Reported measurements

composition	piezoelectric coefficient d33 (lab-measured) [pC/N]
KNbO3 (Amm2, along c)	29.3